| Material | Bandgap (eV) |
|---|---|
| CoGa2O4 | 3.55 |
| NdGa2 | 0 |
| LiGa0.55In0.45Te2 | 1.84 |
| Ga0.2In0.8P | 1.54 |
| BaGa2SiSe6 | 2.88 |
| GaFeO3 | 2.7 |
| Zn0.12Mn0.88Ga2Se4 | 2.65 |
| ThGa2 | 0 |
| Al0.8Ga0.2Sb | 1.49 |
| CuGaS0.5Se1.5 | 1.87 |